Values from experiment

By experiment, one obtains for NbFeO4 (P42/mnm) a unit cell of a = 4.7 Å, c = 3.05 Å.
By experiment, one obtains for AuC5N11H6Cl2 (P-1, 150 K) a unit cell of 12.9 Å³ per atom.
Measurements on LuSF (P63/mmc, powder) yield a unit cell of a = 3.97 Å, c = 16.37 Å.
Measurements on NaTbS2 (R-3m, powder) yield a unit cell of a = 3.99 Å, c = 19.92 Å.
Measurements on Re4Rh (P63/mmc) yield a unit cell of a = 2.76 Å, c = 4.41 Å.
By experiment, one obtains for EuC2 (C2/c, 298 K) a unit cell of 18.7 Å³ per atom.
By experiment, one obtains for TlPO3 (P21/c, powder) a unit cell of b = 4.26 Å.
Measurements on Ba3GeS5 (Pnma, 296 K) yield a unit cell of a = 12.05 Å, b = 9.55 Å, c = 8.6 Å, 27.5 Å³ per atom.
Measurements on TlBiP2S6 (P21, powder, 293 K) yield a unit cell of c = 9.84 Å.
Measurements on H16PtC6N4Cl4 (P21/c, 150 K) yield a unit cell of 11.1 Å³ per atom.
Measurements on Yb2PdGe6 (Cmce) yield a unit cell of b = 7.98 Å.
Measurements on KRb2BiF6 (Fm-3m) yield a unit cell of a = 9.37 Å, 20.6 Å³ per atom.
By experiment, one obtains for In6.929Pb2.071 (I4/mmm, 78 K) a unit cell of c = 4.49 Å.
By experiment, one obtains for Mg0.37Fe0.48Ca0.04Na0.04Mn0.03Al0.03Cr0.01SiO3 (R-3) a unit cell of a = 4.75 Å, c = 13.66 Å.
By experiment, one obtains for Sr2CoH6O6 (P21/c, 298 K) a unit cell of 9.5 Å³ per atom.
Measurements on NaMnF4 (P21/c) yield a unit cell of a = 5.74 Å, b = 4.89 Å, c = 5.75 Å.
Measurements on BaRh2Si2 (P21/c) yield a unit cell of a = 7.93 Å, b = 6.64 Å, c = 7.68 Å.
By experiment, one obtains for CuH4Cl2O2 (Pmna) a unit cell of a = 8.06 Å, b = 3.73 Å, c = 7.39 Å, 12.3 Å³ per atom.
Measurements on MnCoNi (Fm-3m) yield a unit cell of a = 3.6 Å.
Measurements on HoGa (Cmcm) yield a unit cell of a = 4.28 Å, b = 10.77 Å, c = 4.05 Å.
Measurements on Mn3SnC (Pm-3m, powder, 295 K) yield a unit cell of a = 3.98 Å.
Measurements on K2UMoI2O12 (P21/c, 193 K) yield a unit cell of 17.2 Å³ per atom.
Measurements on BaLu2Te4 (Pnma, 293 K) yield a unit cell of a = 13.54 Å, b = 4.38 Å, c = 15.94 Å, 33.8 Å³ per atom.
Measurements on C11H5O2 (P-1, 113 K) yield a unit cell of 10.4 Å³ per atom.
Measurements on BaNiS2 (P4/nmm, powder, 300 K) yield a unit cell of a = 4.44 Å, c = 8.91 Å.
By experiment, one obtains for CaNdMn2O6.04 (Pnma, 295 K) a unit cell of a = 5.4 Å.
By experiment, one obtains for Er2Ge2O7 (P41212) a unit cell of c = 12.34 Å.
Measurements on SrFe12O19 (P63/mmc, magnetoplumbite) yield a unit cell of a = 5.88 Å, c = 23.05 Å.
Measurements on CaAuAs (P63/mmc, powder, hexagonal) yield a unit cell of a = 4.38 Å, c = 7.94 Å.
Measurements on LiAl2Rh (Fm-3m) yield a unit cell of a = 5.98 Å, 13.3 Å³ per atom.
Measurements on TiPd (Pmma, powder) yield a unit cell of c = 4.89 Å.
Measurements on Ce0.95Bi0.05Co1.83As2 (I4/mmm, doped, ThCr2Si2 type, 293 K) yield a unit cell of a = 4.03 Å, c = 10.26 Å.